NbS2 (R3m, 3-layer polytype, powder): Pressure derivative of the bulk modulus, dB/dP, from a third-order Birch-Murnaghan fit of cell volume against pressure up to 14 GPa (B0 = 57 GPa); positive means the crystal stiffens under compression; uncertainty 0.5 by measurement -> value 8.6 1
LiNbO3 (R3c): Mode Grüneisen parameter (-dln(frequency)/dln(volume)) of the E(TO) Raman mode near 580 cm-1 under hydrostatic pressure; positive means the frequency rises on compression by measurement -> value 0.84 1
CuBr (F-43m, 10 K): Mode Grüneisen parameter -dln(omega)/dlnV of the bare zone-centre TO phonon of zincblende CuBr, from hydrostatic pressure (volume strain, not biaxial) at 10 K with a bulk modulus of 36.6 GPa; positive means the mode softens as the volume expands by measurement -> value 2.14 1
Eu(SiIr)2 (I4/mmm, (001) face): Mean Eu valence at low temperature in the first buried Eu layer (fourth atomic layer) under the Si-terminated (001) cleavage face of a bulk EuIr2Si2 crystal, against about 2.8 in the interior (2 is magnetic 4f7, 3 is non-magnetic 4f6; uncertainty 0.05) by measurement -> value 2.1 1